composition & method & unit cell \\
\hline
H10C6SO2 (Pnma, 291 K) & experiment & a = 12.46 Å, b = 7.75 Å, c = 7.62 Å, 9.7 Å³ per atom \\
La2Ni7 (P63/mmc, powder, hexagonal Ce2Ni7 type, 300 K) & experiment & a = 5.06 Å, c = 24.69 Å \\
C4H4N8O2 (P21/c, 153 K) & experiment & a = 7.58 Å, b = 6.33 Å, c = 7.89 Å \\
Li3Pr2B3O9 (P21/c) & experiment & 10.3 Å³ per atom \\
Ba2UFeO6 (Fm-3m) & experiment & a = 8.36 Å, 14.6 Å³ per atom \\
La1.2Sr0.5Ba0.3InO4.1 (Pbca, K2NiF4-type layered perovskite, orthorhombic, Pbca setting, 298 K) & experiment & a = 12.64 Å \\
CaTl3 (Pm-3m) & experiment & a = 4.79 Å, 27.5 Å³ per atom \\
Mg0.9575Cd0.0425O (Fm-3m) & experiment & a = 4.25 Å \\